Band gap
- cadmium metatitanate: 2.8 eV
- Ti0.99Cu0.01O2: 3.08 eV
- Ti0.875V0.125O2: 2.59 eV
- TiNi₂Sn: 0 eV